Tetraindium triselenide ($E_g$ = 0.65 eV) is a semiconductor.

For Cu0.8Ag0.2In5S8, the band gap is 1.34 eV.

What is the band gap of Al1.04In0.96P2? It is 2.3 eV.

Na₂In₂SiS₆ has a wider band gap (3.27 eV) than In2FeS3.6Se0.4 (1.33 eV).

Take the band gap of CuIn2Se3.5 to be around 1.22 eV.

Ag₂In₂GeSe₆ ($E_g$ = 1.55 eV) is a semiconductor.

The conduction band of IGZO (InGaZnO₄) lies 3.5 eV above its valence band.

Take the band gap of In₂FeS₄ to be 1.38 eV.

How wide is the band gap in Ca₂InSbO₆? It's about 4.5 eV.